LiNb0.3Ta0.7O3 exhibits a gap of 4.09 eV. Nb3Te is a metal, with no gap. K7NbAs4 exhibits a gap of 1.8 eV. Ti70Nb30 is a metallic conductor, and has no gap. Nb2AsC is metallic, so its gap is 0 eV. Take the gap of Nb8Cu2O21 to be 1.65 eV. With a gap of 3.0 eV, LiBi4Nb3O14 is a semiconductor. For NiNb3S6, the gap is zero. OsNb3 is a metal (E_g = 0 eV). Zr0.75Nb0.25B2 is a metal (E_g = 0 eV).